formula	unit cell (experimental)
Ba2As1.25Sb0.75S5 (P21, monoclinic Ba2As2Se5 type, 293 K)	a = 9.221 Å, b = 12.057 Å, c = 9.844 Å